For Sr2FeGe2S6O, the band gap is around 2.24 eV. The band gap of CsFe2As2 is 0 eV, as it is metallic. Bi2Fe4O9 is a semiconductor with a band gap of 2.1 eV. FeVO4 has a band gap of around 2.1 eV. LaFeSiH has no band gap: it is a metal. $E_g$(K0.8Fe1.6Se2) = 0.5 eV.